How wide is the gap in PbTa4O11? It's around 3.8 eV.

What is the gap of LiNb0.3Ta0.7O3? It is 4.09 eV.

CaTa4O11 is a wide-gap material whose gap is 4.4 eV.

Ta3PbS6 has a gap of 0 eV. It is a metal.

VTa3S6 has a gap of 0 eV. It is a metal.

Ta3Si is a metal, with no gap.

RhTa has no gap: it is a metal.

Consider LiTaO3, which has a gap of 4.7 eV.

LaTaON2 has a gap of approximately 2.0 eV.

The gap of Ta0.5Hf0.5N0.5O1.5 is around 2.27 eV.